Al0.66In1.34Se3 is characterized by a band gap of 2.2 eV.

What is the band gap of InPd? It has none, as it is a metal.